Table 7. Band gap of some solids
Material	$E_g$ (eV)
Sr2FeMoO6	0
SrFBiS2	1.07